Ba₅Nb₄O₁₅ is a wide-gap material. Its band gap is about 3.8 eV.

NdCoAsO is a metallic conductor, and has no band gap.